Q: What unit cell has been measured for K2LiPdF6 (Fm-3m, powder)?
A: a = 8.154 Å.

Q: What unit cell has been measured for FeCo (Im-3m, 295 K)?
A: a = 2.856 Å.

Q: What unit cell has been measured for BiBr3 (C2/m)?
A: 36.37 Å³ per atom.

Q: What unit cell has been measured for KH3F4 (R-3c)?
A: a = 7.458 Å, c = 11.818 Å, 11.86 Å³ per atom.

Task: give the experimental result for C3H4O2 (P21, 293 K).
Answer: unit cell 8.99 Å³ per atom

Q: What unit cell has been measured for Rb2TaCl6 (Fm-3m, 296 K)?
A: a = 10.08 Å.

Q: What unit cell has been measured for Cu3Ag5P4HO16 (C2/c, 293 K)?
A: 11.91 Å³ per atom.

Task: give the experimental result for MgGeF6 (R-3, powder).
Answer: unit cell a = 5.122 Å, c = 13.085 Å

Q: What unit cell has been measured for Sm3WO6Cl3 (P63/m)?
A: a = 9.18 Å, c = 5.298 Å.

Task: give the experimental result for CeNbO4 (C2/c, 100 K).
Answer: unit cell 13.54 Å³ per atom

Q: What unit cell has been measured for Gd2SbO2 (I4/mmm, 293 K)?
A: c = 13.277 Å.

Task: give the experimental result for Cs3TaO8 (I-42m, powder).
Answer: unit cell a = 7.394 Å

Q: What unit cell has been measured for C6H5O4NS (P21/c, 190 K)?
A: 10.99 Å³ per atom.

Task: give the experimental result for RbCuF3 (I4/mcm).
Answer: unit cell a = 6.023 Å, c = 7.912 Å

Q: What unit cell has been measured for SrCu9Sn4 (I4/mcm)?
A: a = 8.663 Å, c = 12.457 Å.

Q: What unit cell has been measured for Y5Ga3 (P4/ncc)?
A: a = 7.647 Å, c = 14.147 Å, 25.85 Å³ per atom.

Task: give the experimental result for V3Sb (Pm-3n, polycrystal).
Answer: unit cell a = 4.938 Å

Task: give the experimental result for PdAsS (P213).
Answer: unit cell a = 5.949 Å

Q: What unit cell has been measured for Cs2NaAlF6 (R-3m)?
A: a = 6.176 Å, c = 29.823 Å, 16.42 Å³ per atom.

Task: give the experimental result for RbCrI3 (C2).
Answer: unit cell 37.65 Å³ per atom

Q: What unit cell has been measured for Ba3Tb2P4S16 (Pbcn, 293 K)?
A: a = 19.113 Å, b = 10.261 Å, c = 12.616 Å, 24.74 Å³ per atom.

Task: give the experimental result for RbUAgSe3 (Cmcm, 153 K).
Answer: unit cell a = 4.206 Å, b = 14.919 Å, c = 10.814 Å, 28.27 Å³ per atom

Task: give the experimental result for AlCr0.6Fe0.4Co2 (Fm-3m).
Answer: unit cell a = 5.73 Å

Task: give the experimental result for Sr3Li4(GeN3)2 (C2/m).
Answer: unit cell a = 6.14 Å, b = 10.021 Å, c = 6.313 Å